composition	value (lab-measured) [x in Cu0.5Ga0.5-xFexS (lower end of the range 0.1-0.15)]
GaCuS2 (I-42d): Fe content at which the lattice constant c peaks when Fe replaces Ga in CuGaS2: c first rises, reaches a maximum at x = 0.1-0.15 in Cu0.5Ga0.5-xFexS (20-30% of the Ga replaced) and then falls, while a follows Vegard's law. The value is the lower end of that range	0.1